PbCrO₄ is a semiconductor whose band gap is 2.3 eV. Cu₂PbGeS₄ is characterized by a band gap of 1.55 eV. PbTa₂V₂O₁₁ is a semiconductor. Its band gap is approximately 2.24 eV. Pb₂Rh has no band gap: it is a metal. Au₂Pb is a metal, with no band gap. For TlPb2Br0.5I4.5, the band gap is approximately 2.39 eV. $E_g$(RbPb₂Nb₃O₁₀) = 2.6 eV. Pb0.94Ge0.06Se is a narrow-gap material. Its band gap is 0.28 eV. The band gap is 4.1 eV in Pb₂Ge(SeO₃)₄, against 1.5 eV in Pb₅Sb₈S₁₇.